Experimental results

## Cu2Sb (P4/nmm)
Measured results
unit cell: a = 4.001 Å, c = 6.104 Å, 16.28 Å³ per atom

## NpSi (Pnma)
Measured results
unit cell: a = 7.798 Å, b = 3.836 Å, c = 5.666 Å, 21.18 Å³ per atom

## UBN (Cmcm)
Measured results
unit cell: a = 3.585 Å, b = 11.827 Å, c = 3.325 Å, 11.75 Å³ per atom

## K4ZnAs2 (R-3m, 293 K)
Measured results
unit cell: a = 5.753 Å, c = 26.866 Å

## Re3N (P-6m2)
Measured results
unit cell: a = 2.811 Å, c = 7.154 Å

## InAs0.4P0.6 (F-43m, 300 K)
Measured results
unit cell: a = 5.954 Å

## Nb0.2669Ta0.2631Ti0.3048V0.1652O0.0059 (Im-3m)
Measured results
unit cell: a = 3.257 Å

## Hf0.2Mo0.2Nb0.2Ta0.2Ti0.2B2 (P6/mmm, hexagonal AlB2 type, 300 K)
Measured results
unit cell: a = 3.075 Å, c = 3.284 Å